The band gap is 0.7 eV for Hg₅In₂Te₈, 3.8 eV for tellurium dioxide, 2.0 eV for Te₂V₂O₉, 1.08 eV for Ba₂YGaTe₅, 4.9 eV for Zn₃Pb₃TeP₂O₁₄ and 1.78 eV for GaTe0.6Se0.4.